The bandgap is 1.88 eV for Cu2BaGeSe4, 1.07 eV for SnZrSe3, 2.1 eV for C4H19Cs19Hg7N4Se19, 0.5 eV for K0.8Fe1.6Se2, 0.68 eV for TlFeSe2 and 2.44 eV for Cu3NbS3.4Se0.6.